Band gap
- Na2SnO3: 4.2 eV
- NaCu2O2: 2.25 eV
- Na0.5Bi2.5Nb2O9: 3.46 eV
- Na2Ga2SiS6: 3.93 eV
- Na2SrSnS4: 3.12 eV
- NaVO3: 3.1 eV